YZn is a metal, with no band gap.

Os2Y has no band gap: it is a metal.

With a band gap of 9.3 eV, xenon (Xe) is an insulator.

As3W2 has a band gap of 0 eV. It is a metal.

How wide is the band gap in Bi4MoWO12? It's about 2.59 eV.

How wide is the band gap in NaBi(WO4)2? It's approximately 3.47 eV.

Nickel tungstate (NiWO4) possesses a band gap of around 2.97 eV.

Tungsten monoboride (WB) is a metal, with no band gap.

The valence and conduction bands of Pb2WO5 (C2/m) are separated by 3.9 eV.

BiFeWO6 is characterized by a band gap of 2.35 eV.